The valence and conduction bands of lithium gallium nitride (Li3GaN2) are separated by around 4.15 eV.

The energy gap of nickel nitride is 0 eV, as it is metallic.

The valence and conduction bands of trithorium tetranitride are separated by 1.7 eV.

Ca6Sb0.94Bi1.06N2 (Eg = 1.1 eV) is a semiconductor.

The conduction band of SrSiN2 lies around 4.2 eV above its valence band.

What is the energy gap of C30H38N2O2S2? It is 2.52 eV.